Band gap
- RbSc(SeO3)2: 4.9 eV
- ScAs: 0 eV
- ScSi: 0 eV
- PrScO3: 4.74 eV
- Sc3Rh: 0 eV
- GdScS3: 2.1 eV
- ScNi2B2C: 0 eV
- PdSc: 0 eV
- Gd3Sc2Ga3O12: 6.4 eV
- BaScCuS3: 2.06 eV